Band gap
- Mn₁₅Si₂₆: 0.7 eV
- Cs₄MnSb₂Cl₁₂: 2.98 eV
- Cu₂MnAl: 0 eV
- Mn₂CoGa: 0 eV